Forbidden gap
- Li₂CuMo₂O₈: 1.54 eV
- distrontium cuprate: 1.5 eV
- BaCuTeF: 2.3 eV
- Ba₂ThCu₂S₅: 1.86 eV